| Compound | Gap (eV) |
|---|---|
| Cu0.68Ag0.3InTe2 | 0.9 |
| Ba₃In₂Ag₂Se₂O₅ | 1.44 |
| LiAg₃(RuO₃)₂ | 0.1 |
| trisilver arsenate (Ag₃AsO₄) | 1.55 |